Bi₂BrIO₂ is known to have a band gap of about 1.86 eV.

Bi₂Pd(SeO₃)₄ has a band gap of about 2.06 eV.